For Ba₃NaN, the band gap is zero. BaY₂NiO₅ is characterized by a band gap of about 2.3 eV.